The band gap of Sr3Ti2O7 is approximately 3.2 eV. La5Ti2CuS5O7 is a semiconductor whose band gap is 1.9 eV. $E_g$(TiOF2) = 2.97 eV. IrTi has a band gap of 0 eV. It is a metal. Ti2CuS4 is a metallic conductor, and has no band gap. RuTi is a metallic conductor, and has no band gap.